Eg(YMnO₃) = 1.28 eV.

Pr0.5Sr0.5MnO3 possesses a band gap of about 0.3 eV.

The accepted value for the band gap of Cd0.89Mn0.11Te is 1.75 eV.

MnP₄ (C2/c) possesses a band gap of around 0.28 eV.